| Material | $E_g$ (eV) |
|---|---|
| RbCu₂VS₄ | 1.45 |
| BaSnS₂ | 2.4 |